- CuH12C3SN6O7 (Pbcn): unit cell (measured) a = 13 Å, b = 9.27 Å, c = 8.87 Å, 8.9 Å³ per atom
- Na2BaMn(VO4)2 (P-3m1, 298 K): unit cell (measured) a = 5.59 Å, c = 7.15 Å